Gap
- MgCu2O3: 1.0 eV
- Cu2EuGeSe4: 1.74 eV
- CuFeS2: 0.53 eV
- LiVCuO4: 2.15 eV
- Cu0.735Ga0.71Ge0.285S2: 2.11 eV
- KHfCuS3: 1.7 eV